The band-gap energy is 0.22 eV for InTe, 1.92 eV for Ga0.90In0.10Se, 5.3 eV for InBO3, 0.5 eV for Eu3In2P4, 2.0 eV for Al0.28In1.72Se3, 1.53 eV for CuInS2, 1.35 eV for InP, 0.89 eV for In2Cu0.9AgTe4, 2.07 eV for La4InSbS9 and 1.48 eV for Ir6In32S21.